{"formula": "HgSe (F-43m): Zn fraction x in Hg1-xZnxSe at which the Gamma6-Gamma8 gap passes through zero, so that the inverted-band semimetal becomes a normal semiconductor as x rises; from low-temperature Shubnikov-de Haas oscillations in samples with x = 0.03 to 0.09", "source": "measured", "value [Zn fraction x]": 0.06}